Table 6. Energy gap of some solids
Material	$E_g$ (eV)
hafnium(III) nitride	0
trimagnesium dinitride	2.8
CaSnN₂	2.3
BeGeN₂	4.9
Ca₂ZnN₂	1.6
trititanium tetranitride	0.93
NaH₄C₃N₃O₄	5.06
C₁₆H₂₄Br₂Cl₂CuN₂	2.09
LaNi₂AsN	0
(NH₄)₂PtI₆	1.36